Band-gap energy
- La₂NiO₄: 4.0 eV
- K₂Cd(SeO₃)₂: 4.77 eV
- CeTi₂O₆: 2.7 eV
- nickel(II) tungstate (NiWO₄): 2.97 eV
- Lu0.5Sc0.5FeO3: 1.75 eV
- Ti0.9375V0.0625O2: 2.91 eV
- Sr₂ZnO₂Cl₂: 3.66 eV
- Ba1.25Sr0.75ZnWO6: 3.34 eV
- zinc tantalate: 4.36 eV
- Ba₂CdTeO₆: 3.3 eV